Calcium thioaluminate ($E_g$ = 4.63 eV) is a wide-gap material. $E_g$(Ga0.25Al0.75As) = 2.0 eV. Aluminum telluride has a 2.5 eV bandgap. The conduction band of silver aluminium selenide (AgAlSe₂) lies 2.55 eV above its valence band.